BaCa4Co2N4 (P4/ncc, 295 K) | experimental | unit cell a = 8.342 Å, c = 12.22 Å, 19.33 Å³ per atom
Sr2Fe2O5 (Pbcm, 295 K) | experimental | unit cell a = 5.551 Å
Ce2O2S (P-3m1, powder) | experimental | unit cell a = 4.005 Å
YPt3 (Pm-3m) | experimental | unit cell a = 4.076 Å
YPd3 (Pm-3m) | experimental | unit cell a = 4.069 Å
Ni0.98Co0.02Sb0.77As0.18Bi0.05S (P213) | experimental | unit cell a = 5.909 Å
EuTl2 (P63/mmc, powder) | experimental | unit cell a = 5.035 Å, c = 7.964 Å
LuSnPd2 (Fm-3m) | experimental | unit cell a = 6.645 Å, 18.34 Å³ per atom
Mg2B2O5 (P-1) | experimental | unit cell 9.57 Å³ per atom
Eu0.2Ba0.8TiO3 (P4mm, tetragonal perovskite, 300 K) | experimental | unit cell a = 3.979 Å, c = 3.998 Å
KZn13 (Fm-3c) | experimental | unit cell a = 12.38 Å, 16.94 Å³ per atom
C5N5O (P21/c) | experimental | unit cell 13.16 Å³ per atom
CaSiSnO5 (C2/c) | experimental | unit cell 12.17 Å³ per atom
LuInCo4 (F-43m, powder, C15b site-ordered cubic Laves, 300 K) | experimental | unit cell a = 7.039 Å
Sr2NiWO6 (I4/m, powder) | experimental | unit cell a = 5.56 Å, c = 7.919 Å
CaHg2 (P6/mmm) | experimental | unit cell a = 4.887 Å, c = 3.573 Å
KSnSb (P63mc, powder, 298 K) | experimental | unit cell a = 4.352 Å, c = 13.14 Å
CuAlCr4S8 (F-43m, powder, cubic breathing pyrochlore (A-site ordered spinel), 25 K) | experimental | unit cell a = 9.903 Å
CoCr2O4 (Fd-3m, nanostructure) | experimental | unit cell a = 8.321 Å
Zr0.9617Ba0.0383O2 (P42/nmc, nanostructure, 295 K) | experimental | unit cell a = 3.611 Å, c = 5.173 Å
NdFeO3 (Pnma, powder, orthorhombic perovskite, Pnma setting, 300 K) | experimental | unit cell a = 5.59 Å, b = 7.76 Å, c = 5.45 Å
AlIr (Pm-3m, powder) | experimental | unit cell a = 2.983 Å
Dy2Ni2Al (Immm, polycrystal) | experimental | unit cell a = 4.17 Å
SeCl4 (C2/c) | experimental | unit cell 27.18 Å³ per atom